Table 7. Forbidden gap of some solids
Material	E_g (eV)
Ag8SnSe6	0.82
Sn2SbS2I3	1.5
SrCdSnS4	2.05
KBa2SnS4Cl	2.3
CdSnSCl2	2.87
KSnSb	0.54